The forbidden gap in iron(II) sulfide (FeS) amounts to 0.1 eV. For diiron phosphide (Fe2P), the forbidden gap is zero. CaRbFe4As4 has a forbidden gap of 0 eV. It is a metal. What is the forbidden gap of cadmium iron oxide? It is around 2.3 eV.